Zn2TiO4 has a bandgap of around 3.44 eV.

Consider ZnMoO4, which has a bandgap of around 3.22 eV.

The bandgap is 5.5 eV in Ca2Ge7O16, against 2.63 eV in BaCrO4.

For Sr2TiO3F2, the bandgap is approximately 3.36 eV.

SnPbO3 is a semiconductor with a bandgap of about 2.8 eV.